| Crystal | E_g (eV) |
|---|---|
| Ba3LaNb3O12 | 4.07 |
| Nb3Ir | 0 |
| Nb3Se5Cl7 | 1.49 |
| Rb7NbAs4 | 1.8 |